Values from experiment

formula	value (experimental) [m_e]
InSe (R3m, nanostructure, 5 layers, 4.2 K): In-plane reduced mass of the exciton in an InSe sheet about 5 layers thick (the mass itself, ±0.01, not a change; it equals the value found in bulk flakes of over 20 layers)	0.14
WSe2 (P63/mmc, film, 2 layers, 100 K): In-plane hole effective mass (positive, in free-electron masses) at the valence band edge, the upper WSe2-like band at K, of one WSe2 monolayer stacked with one WS2 monolayer at a 6 degree twist. The sample is a heterobilayer with a single (0001) interface, not a periodic superlattice; the value is the mass itself, not a change, +/- 0.02	0.47